Band gap
- BaSn(PO4)2: 3.65 eV
- LaCd3P3: 0.73 eV
- P2Pd3S8: 2.12 eV
- tin selenohypodiphosphate: 1.73 eV
- GaP0.2As0.8: 1.65 eV
- In3As1.989P1.011: 0.7 eV